Ti (P63/mmc): Pressure derivative at constant temperature of the volumetric thermal expansion coefficient of hcp (alpha) titanium, from a fit to P-V-T diffraction data up to 8.2 GPa and 900 K; negative means the expansion coefficient falls as pressure rises | experimental | value -8.5 1e-7 1/(K GPa)